Reported measurements

When NdClO (P4/nmm, powder, 295 K) is measured, the unit cell is a = 4.024 Å, c = 6.774 Å.
When CrF2 (P21/c) is measured, the unit cell is a = 3.505 Å.
Researchers measured TmZnPO (R-3m) and found that its unit cell is c = 30.079 Å.
When Ba2CuTe0.7W0.3O6 (P-1, triclinic hexagonal-perovskite derivative, 1.44 K) is measured, the unit cell is a = 5.701 Å, b = 5.84 Å, c = 10.223 Å.
When NaSr3RuO6 (R-3c) is measured, the unit cell is a = 9.607 Å, c = 11.513 Å, 13.94 Å³ per atom.
When Y2MnCrO6 (Pnma, 295 K) is measured, the unit cell is a = 5.628 Å.
Researchers measured BaZn2As2 (I4/mmm, film) and found that its unit cell is c = 13.541 Å.
Researchers measured BaCu2Se2 (Pnma) and found that its unit cell is a = 9.595 Å, b = 4.208 Å, c = 10.773 Å, 21.75 Å³ per atom.
Researchers measured Mn3(PO4)2 (P21/c) and found that its unit cell is a = 5.234 Å, b = 6.674 Å.
Researchers measured Pt3Rh4 (Fm-3m) and found that its unit cell is a = 3.856 Å.
Researchers measured NdCo2As2 (I4/mmm, powder, 295 K) and found that its unit cell is a = 4.006 Å, c = 10.078 Å.
Researchers measured Cs2ZrBr6 (Fm-3m, powder) and found that its unit cell is a = 10.89 Å.
Researchers measured Rb3NdB6O12 (R32, 300 K) and found that its unit cell is a = 13.524 Å, c = 31.162 Å, 14.96 Å³ per atom.
When CeSiRu (P4/nmm, polycrystal) is measured, the unit cell is a = 4.212 Å, c = 6.928 Å.
When SrCO3 (Pnma, powder) is measured, the unit cell is b = 5.103 Å.
When AlH5C5Br3N (P21/c, 123 K) is measured, the unit cell is 16.41 Å³ per atom.